$E_g$(gadolinium fluorosulfide) = 2.53 eV.

Chromium gallium carbide (Cr2GaC) is a metal ($E_g$ = 0 eV).

RbGaGeS4's gap is about 3.26 eV.

What is the gap of Ti3GaO? It has none, as it is a metal.